Tl₂InGaTe₄ (E_g = 0.88 eV) is a semiconductor. The valence and conduction bands of TlSbS₂ are separated by about 1.56 eV. Tl₂SnHgSe₄ has a band gap of about 1.26 eV. TlMo₆O₁₇ is metallic, so its band gap is 0 eV. Tl₃Bi₃(PS₄)₄ (E_g = 1.88 eV) is a semiconductor. TiRh₃ is a metal (E_g = 0 eV). Ti₂S has a band gap of 0 eV. It is a metal. Ti0.9375V0.0625O2 possesses a band gap of around 2.91 eV. The conduction band of LaTiO₃ lies 0.2 eV above its valence band. For TiNi₂Al, the band gap is zero.